The band gap is 0 eV for Ir2Th, 1.7 eV for Th3N4, 0.43 eV for Th3P4 and 0 eV for ThB.